| Crystal | Band gap (eV) |
|---|---|
| RhTeCl | 0.7 |
| B₄NdRh₄ | 0 |
| RhAsSb | 0.4 |
| URhGe | 0 |
| LiRh | 0 |
| Rh₂S₃ | 0.8 |